compound	unit cell (measured)
Nd3Co29Si4B10 (P4/nmm)	a = 11.241 Å, c = 7.891 Å, 10.84 Å³ per atom